For Sr3Ti2O7, $E_g$ = 3.2 eV. Ti3Au is a metallic conductor, and has no energy gap. Magnesium dititanate has an energy gap of approximately 3.6 eV. The energy gap in tetratitanium heptoxide (Ti4O7) amounts to around 0.25 eV. Ti3Se4 is a metal, with no energy gap. Ti2In5 is a metal, with no energy gap. What is the energy gap of titanium(IV) selenide? It is about 0.08 eV. $E_g$(zinc orthotitanate) = 3.44 eV. Iron orthotitanate (Fe2TiO4) is characterized by an energy gap of 2.12 eV. What is the energy gap of Ti3GaO? It has none, as it is a metal.